Ba2As2Se5 possesses a band gap of 1.45 eV.

Another example is Pb9As4S15, with a band gap of 1.6 eV.

It takes 1.51 eV to lift an electron across the band gap of LiZnAs.

Another example is Zn3As2, with a band gap of 0.93 eV.

For As4S4, the band gap is 2.5 eV.

RbEr2AsS7's band gap is 2.42 eV.

V2AsC has no band gap: it is a metal.

UAs has a band gap of 0 eV. It is a metal.

The band gap is 1.33 eV in CuPbAsS3, against 0.53 eV in CdGeAs2.